It takes about 2.7 eV to lift an electron across the band gap of Cd₃PCl₃.

The band gap of Li₂Cd₃(SeO₃)₄ is 4.88 eV.